Gadolinium ferrite has a wider gap (2.21 eV) than Fe2SiSe4 (0.66 eV). Iron monostannide (FeSn) is metallic, so its gap is 0 eV. Triiron tetraselenide is a metallic conductor, and has no gap. Ba-122 is metallic, so its gap is 0 eV. Fe3Th7 has a gap of 0 eV. It is a metal. Iron(II) sulfide (FeS) exhibits a gap of about 0.1 eV. The conduction band of Bi7O5F11 lies approximately 4.05 eV above its valence band. E_g(cadmium difluoride (CdF2)) = 8.0 eV. The conduction band of cesium fluoride lies around 9.9 eV above its valence band.